Tl₃NbS₄ is a semiconductor whose band gap is 2.58 eV.

Take the band gap of TlDyP₂Se₆ to be 2.03 eV.